Experimental results

Hf3N4 (I-43d, film, cubic c-Hf3N4, UV-visible transmission) was studied experimentally, and its band gap equals 2.5 eV.
MgAl2S4 (Pnma, optical absorption, 13 K) was studied experimentally, and its band gap equals 4.33 eV.
As measured, ZnTe (F-43m, nanostructure, zinc blende, monochromated valence EELS in STEM) is found to have a band gap of 2.32 eV.
As measured, Na0.35K0.65AsSe2 (Cc, diffuse reflectance) is found to have a band gap of 2.01 eV.
BiOCl (P4/nmm, powder, tetragonal, UV-vis diffuse reflectance) was studied experimentally, and its band gap equals 3.44 eV.
As measured, SnS0.42Se0.58 (Pnma, diffuse reflectance) is found to have a band gap of 1.04 eV.
As measured, CdTe (F-43m, film, optical absorption) is found to have a band gap of 1.58 eV.
EuCdGeSe4 (Ama2) was studied experimentally, and its band gap equals 2.25 eV.
HfS1.6Se0.4 (P-3m1, optical absorption edge, 300 K) was studied experimentally, and its band gap equals 1.73 eV.
In0.535Ga0.465As (F-43m, film, photoluminescence peak, 7 K) was studied experimentally, and its band gap equals 0.79 eV.
As measured, In0.1Ga0.9N (P63mc, film, spectroscopic ellipsometry, 295 K) is found to have a band gap of 3.07 eV.
As measured, GaTa4Se8 (F-43m, cubic lacunar spinel (high-temperature phase), four-probe dc resistivity) is found to have a band gap of 0.15 eV.
SrO (Fm-3m, powder, rocksalt, O K-edge XES and XAS) was studied experimentally, and its band gap equals 6.1 eV.
As measured, Ca0.98Cu0.02TiO3 (Pnma, UV-vis absorption, 295 K) is found to have a band gap of 3.1 eV.
As measured, GaFeO3 (Pna21, powder, orthorhombic Pna21, UV-vis diffuse reflectance, 300 K) is found to have a band gap of 2.2 eV.
Ba2Cd(BO2)6 (R-3, powder, UV-vis-NIR diffuse reflectance) was studied experimentally, and its band gap equals 4.59 eV.
ScPdSb (F-43m) was studied experimentally, and its band gap equals 0.23 eV.
Ag2S (P21/c, diffuse reflectance spectroscopy) was studied experimentally, and its band gap equals 1.0 eV.
As measured, LiNbO3 (R3c, powder, diffuse reflectance) is found to have a band gap of 3.76 eV.
SiO2 (P3121, XPS valence edge plus core-level electron energy loss onset) was studied experimentally, and its band gap equals 8.6 eV.
As measured, AgCuS (Cmc21, room-temperature orthorhombic (beta), optical diffuse reflectance) is found to have a band gap of 0.9 eV.
Cu2GeSe3 (Imm2) was studied experimentally, and its band gap equals 0.78 eV.
As measured, InSb0.976Bi0.024 (F-43m, zinc blende alloy, FTIR transmittance, 300 K) is found to have a band gap of 0.09 eV.
InAs0.56Sb0.44 (F-43m, zinc blende, magneto-infrared transmission with k.p fit, 5 K) was studied experimentally, and its band gap equals 0.13 eV.